composition	elastic constant C12 (experimental) [GPa]
GaAs (F-43m)	53
Fe1.09Ni2.91 (Fm-3m)	144
Tb2Ti2O7 (Fd-3m, 300 K)	134
Mg2SiO4 (Fd-3m)	112
LiNiPO4 (Pnma, 295 K)	71
EuS (Fm-3m)	11
GaSe (P-6m2, 295 K)	29
Ho2Ti2O7 (Fd-3m)	116
CeO2 (Fm-3m)	105
GaPO4 (P3121)	22
GaAs (F-43m, at room temperature, on a single crystal)	54
CdF2 (Fm-3m)	67
Zr (P63/mmc, 300 K)	72
BaBrF (P4/nmm)	25
LiF (Fm-3m)	44
Se (P3221, at room temperature, on a single crystal)	6.6
Mg (P63/mmc, 300 K)	26
Gd3Ga5O12 (Ia-3d)	115
Fe0.661Ni0.339 (Fm-3m)	92
Cu0.972Au0.028 (Fm-3m)	124
Zn0.74Fe0.18Mg0.08Al1.99O4 (Fd-3m)	169
NaI (Fm-3m, 300 K)	9.1
InSb (F-43m)	38
FeSi (P213, 300 K)	113